Measured properties

composition & method & ordered moment [μB] \\
\hline
Tb2Ni2In (Cmmm, at 1.55 K, by neutron diffraction, on a powder, for Tb) & experiment & 8.7 \\
NdMgPb (I4/mmm, powder, for Nd, 2 K) & experiment & 3.4 \\